| Compound | Band gap (eV) |
|---|---|
| FeSe2 | 0.9 |
| RbAgSe4 | 1.58 |
| RbSmGeSe4 | 2.2 |
| Al0.66In1.34Se3 | 2.2 |
| NaAsSe2 | 1.87 |
| CuSeO3 | 3.9 |